RhW is metallic, so its band gap is 0 eV.

B4NdRh4 has a band gap of 0 eV. It is a metal.

Sc3Rh is a metal, with no band gap.

BiRhO3 is characterized by a band gap of about 1.3 eV.

Y2Rh3Sn5 has a band gap of 0 eV. It is a metal.

For NbRh, the band gap is zero.

CeRhIn5 is a metallic conductor, and has no band gap.

The band gap of LuRh4B4 is 0 eV, as it is metallic.

RhY3 has a band gap of 0 eV. It is a metal.

RhI3 has a 1.2 eV band gap.